Table 4. Band gap of some solids
Material	E_g (eV)
Ba2ZnTeO6	3.52
Ba0.35Sr0.65Si2	1.15
Ba3Sn0.87Bi2.13Se8	0.79
Ba3GeO	0.58